BiOBr
Band gap: 2.75 eV

SrSnO3
Band gap: 4.16 eV

MgTiO3
Band gap: 3.7 eV

Rb1.54Cu0.77Ti7.23O16
Band gap: 2.35 eV